## Fe3C (Pnma, powder, 295 K): Most probable 57Fe hyperfine magnetic field (magnitude, approximate) at room temperature in cementite with 20% of its C replaced by B (nominal Fe3C0.8B0.2), up from 205-207 kOe without boron
Experimental results
value: 215 kOe

## SrFeO3 (Pm-3m, powder, 5 K): 57Fe magnetic hyperfine field at 5 K on the single Fe4+ site of Mn-free SrFeO3, the reference for Mn substitution (at 50% Mn it splits into 480 and 279 kOe)
Experimental results
value: 327 kOe